For GdAlO3, the band gap is around 7.08 eV.

FeNbO4 and NaH4C3N3O4 have band gaps of 2.05 and 5.06 eV, respectively.

What is the band gap of LuMnO3? It is 1.1 eV.